Yttrium oxyfluoride is an insulator with a bandgap of 7.2 eV.

How wide is the bandgap in trinickel tellurate (Ni3TeO6)? It's 2.6 eV.

Sr2CeIrO6 possesses a bandgap of 0.3 eV.

Tm(IO3)3 is a wide-gap material with a bandgap of approximately 4.1 eV.

For gadolinium manganite, Eg = 1.2 eV.

For C14H14N2O2, Eg = 2.5 eV.